V8C7 is a metal, with no energy gap. Na3C3N3O3 possesses an energy gap of about 5.06 eV. C6Li has an energy gap of 0 eV. It is a metal. The energy gap of Cr23C6 is 0 eV, as it is metallic. C7H8N2O2 has a 2.49 eV energy gap. Scandium monocarbide (ScC) is a metal (Eg = 0 eV). Na2Ca2(CO3)3's energy gap is 6.05 eV. BaC6 has an energy gap of 0 eV. It is a metal. Copper(II) tetracyanonickelate is characterized by an energy gap of around 2.7 eV. KC3 has an energy gap of 0 eV. It is a metal.